The band gap of Hg₃Li is 0 eV, as it is metallic.

Li₂NiSn₃S₈ is a semiconductor whose band gap is 1.35 eV.

C₆Li is a metal, with no band gap.

The accepted value for the band gap of Li₂TiTeO₆ is 3.67 eV.

LiMgP0.83V0.17O4 is known to have a band gap of 3.9 eV.

What is the band gap of LiSn? It has none, as it is a metal.

Li₃PO₄'s band gap is about 8.0 eV.

LaSn₃ is a metal (E_g = 0 eV).

Take the band gap of La5Cu6.33O4S7 to be approximately 2.0 eV.

LaI₂ has a band gap of 0 eV. It is a metal.